Table 1. Band gap of some solids
Material	E_g (eV)
C5H6ClN3O2	2.87
Li0.9Zn0.1Ge1.9Ga0.1N3	3.72
lithium aluminum nitride (Li3AlN2)	4.4
Nb4N3	0
Cd2NF	2.48
BN (hexagonal)	5.96
C4H10N2O4	5.1
lithium zinc nitride	1.98
Li3CaMnN3	1.19
Zn0.07Ga0.93N0.93O0.07	2.89